Q: What unit cell has been measured for CaAlB3O7 (Cmme)?
A: a = 7.967 Å, b = 11.723 Å, c = 4.372 Å, 8.51 Å³ per atom.

Task: give the experimental result for LiCo0.99Cd0.01O2 (R-3m).
Answer: unit cell c = 14.026 Å

Q: What unit cell has been measured for Li6SiO4Cl2 (Pna21, powder, orthorhombic ordered hexagonal-argyrodite derivative (RT), Pna2_1 setting, 300 K)?
A: b = 6.077 Å.

Q: What unit cell has been measured for C5H4AgNO3S (C2, 173 K)?
A: 10.91 Å³ per atom.